How wide is the gap in SrGa₂Te₄? It's around 0.93 eV. Another example is FeGa2.724Al0.276, with a gap of 0.42 eV. Consider Ga0.877In0.123As0.112Sb0.888, which has a gap of about 0.58 eV. The gap is 4.15 eV in lithium gallium nitride, against 1.8 eV in GaTe0.65Se0.35. Vanadium-gallium is a metal, with no gap. The valence and conduction bands of Cu0.665Ga0.635Ge0.36S2 are separated by around 2.28 eV. Digallium trisulfide exhibits a gap of 2.84 eV. Consider Ga₂O₃ (β), which has a gap of 4.85 eV. With a gap of 0.8 eV, CdGa₄Sb₄Te is a semiconductor.